Measured properties

## NiS (P63/mmc): Critical pressure above which the low-temperature antiferromagnetic (nonmetallic) phase of NiAs-type NiS is wholly suppressed, leaving no anomaly in the resistivity against temperature
Measured results
value: 20 kbar

## MnAu2 (I4/mmm, 2 K): Hydrostatic pressure (compression, not biaxial strain) above which the spin spiral of MnAu2 collapses into a ferromagnet at low temperature
Measured results
value: 16.4 kbar

## TeO2 (P41212, powder): Hydrostatic pressure above which tetragonal paratellurite (P41212) gives way to the orthorhombic high-pressure phase (P212121, not gamma-TeO2); the transition is continuous, with no volume jump or hysteresis, and the value is where the orthorhombic distortion extrapolates to zero
Measured results
value: 9.1 kbar

## Te (P3121, 295 K): Approximate pressure at which semiconducting trigonal Te I transforms to metallic Te II at room temperature
Measured results
value: 43 kbar